The accepted value for the forbidden gap of Cu2.07Zn1.06Ge0.86Si0.10Se4 is 1.36 eV.

Gadolinium disilicide (GdSi2) is a metal (Eg = 0 eV).